The bandgap of Tl4PbTe3 is 0.19 eV.

Consider EuGa2Te4, which has a bandgap of about 1.1 eV.

It takes 1.45 eV to lift an electron across the bandgap of ThTeO.

What is the bandgap of Bi1.1Sb0.9Te2S? It is around 0.36 eV.